P2H16C3N2O8 (C2/c) by measurement -> unit cell 8.12 Å³ per atom
LiAlO2 (P41212, powder, gamma, tetragonal, 345 K) by measurement -> unit cell a = 5.159 Å, c = 6.27 Å